Na6ZnS4 is known to have a gap of 3.47 eV.

Take the gap of Zn0.07Ga0.93N0.93O0.07 to be 2.89 eV.

Eg(Bi2ZnOB2O6) = 3.03 eV.

ZnBi2O6 is a semiconductor. Its gap is 1.8 eV.